The band gap is 1.08 eV for PbIn6Te10, 3.0 eV for K2ZnTe2, 1.15 eV for Cd(InTe2)2, 0.11 eV for Pb0.85Sn0.15Te, 0 eV for UTeO and 0.7 eV for BiTeCl.